Gap
- BaPtP: 0 eV
- Ag₂BaGeSe₄: 1.57 eV